CsGdZnS3 is known to have a band gap of approximately 3.7 eV.

Cu3GdS3's band gap is about 1.62 eV.